It takes 0.35 eV to lift an electron across the forbidden gap of CoAs2. Th3As4 has a forbidden gap of about 0.43 eV. The forbidden gap in AgCdAsS3 amounts to around 2.2 eV. As is characterized by a forbidden gap of about 0.3 eV. It takes 0.23 eV to lift an electron across the forbidden gap of AsP. The valence and conduction bands of NaAsSe2 are separated by around 1.87 eV. IrAsSb's forbidden gap is 0.4 eV. Ga0.832In0.168As0.134Sb0.866 is a semiconductor. Its forbidden gap is approximately 0.56 eV. LaNiAsO is a metallic conductor, and has no forbidden gap. Consider Ag3AsO4, which has a forbidden gap of about 1.55 eV.